Hf5Ge3 is a metal, with no band gap.

For Cu0.665Ga0.635Ge0.36S2, the band gap is around 2.28 eV.

The band gap of Y2PdGe3 is 0 eV, as it is metallic.

The band gap of K2Hg3Ge2S8 is 2.7 eV.

What is the band gap of FeGeU? It has none, as it is a metal.

With a band gap of around 1.58 eV, AgInGeSe4 is a semiconductor.